For YbAl2, the band gap is zero.

What is the band gap of NpAl2? It has none, as it is a metal.

The conduction band of SrSn0.8Al0.2O3 lies approximately 4.0 eV above its valence band.

FeGa2.466Al0.534 is a narrow-gap material whose band gap is around 0.35 eV.

The band gap in CuAl0.5Ga0.5Se2 amounts to 2.21 eV.

CeFe2Al10 is characterized by a band gap of 0.06 eV.